Yb₂S₃ is characterized by a band gap of approximately 2.38 eV.

How wide is the band gap in Cd₄GeS₆? It's 2.52 eV.

It takes 0.15 eV to lift an electron across the band gap of NiS.

CuHgSCl has a 1.52 eV band gap.

The band gap in Pb₃Sb₈S₁₅ amounts to approximately 1.6 eV.

For Ga₄SnS₇, the band gap is 3.1 eV.